It takes around 2.74 eV to lift an electron across the band gap of C24H26N2O2S2.

MnAs3H4S6N has a band gap of 2.08 eV.

In(OH)3 is an insulator whose band gap is about 5.15 eV.

The band gap of EuH2 is approximately 1.85 eV.

Take the band gap of C14H8S2 to be 3.25 eV.

The accepted value for the band gap of Bi2O2(OH)(NO3) is about 3.24 eV.